The accepted value for the gap of MgDy₂S₄ is around 2.38 eV. What is the gap of MgY₆Si₂S₁₄? It is around 2.26 eV. The gap of MgAl is 0 eV, as it is metallic. CeMg₂ is a metallic conductor, and has no gap. Trimagnesium diphosphide and magnesium molybdate have gaps of 1.6 and 4.97 eV, respectively. The valence and conduction bands of magnesium arsenide (Mg₃As₂) are separated by 2.6 eV. The gap is 3.26 eV in Zn0.95Mg0.05O, against 2.02 eV in Mg₂GeSe₄. With a gap of about 2.8 eV, CaMg1.42Zn0.58N2 is a semiconductor.